Measured properties

InSb (F-43m, film, 295 K): Reduction of the room-temperature band gap of InSb per 1% of Sb atoms replaced by N (positive = gap narrows), for N contents up to 1.13% | experimental | value 79 meV per % N